Bandgap
- Hg2Cl2: 3.5 eV
- Cd0.2945Hg0.7055Te: 0.22 eV
- HgMg: 0 eV
- HgSn: 0 eV
- Hg3K: 0 eV
- HgI2 (tetragonal): 2.13 eV